| Crystal | Band gap (eV) |
|---|---|
| CuSbPbS1.5Se1.5 | 1.06 |
| Bi2Te2.1Se0.9 | 0.33 |
| Sr2ZnCu2(SeO)2 | 2.16 |
| Fe0.17ZrSe2 | 0.43 |